Values from experiment

- VSe2 (P-3m1): Approximate pressure at which 1T-VSe2 (P-3m1) transforms on compression to a phase indexed in this work as monoclinic C2/m (new Raman peaks at 12.4 GPa, new diffraction peaks at 13.2 GPa, room temperature): value (experimental) 12 GPa
- Bi2TeSe2 (R-3m, powder): zero-pressure bulk modulus B0 of the R-3m phase, from a Birch-Murnaghan fit of its volume against pressure with B0' fixed at 4, at room temperature: value (experimental) 44.5 GPa
- GeTe (R3m, powder): Zero-pressure bulk modulus, -V dP/dV, of GeTe from one Birch-Murnaghan fit (B' = 3.7) to the continuous volume-pressure curve of the rhombohedral phase and the NaCl-type phase that follows it above 3 GPa (uncertainty 3.2 GPa): value (experimental) 49.9 GPa
- In2O3 (Pbca, powder): Pressure below which Raman modes of Pbca (Rh2O3-III type) In2O3 first appear in the Pbcn (Rh2O3-II type) phase on decompression at room temperature; Pbcn is the higher-pressure phase: value (experimental) 40 GPa